LiAlB14 is a semiconductor. Its band gap is approximately 1.82 eV. The band gap in Li3PO4 amounts to about 8.0 eV. What is the band gap of Li0.95Zn0.05Ge1.95Ga0.05N3? It is about 3.81 eV. What is the band gap of LiZnN? It is 1.98 eV. Li3CuO3 is a semiconductor whose band gap is 0.88 eV. What is the band gap of SrLiAl3N4? It is 4.7 eV. Take the band gap of Li2ZnSiS4 to be 3.9 eV. The band gap of LiNb0.25Ta0.75O3 is approximately 4.18 eV. LiCoPO4 (E_g = 4.6 eV) is a wide-gap material. LiF has a band gap of 13.7 eV.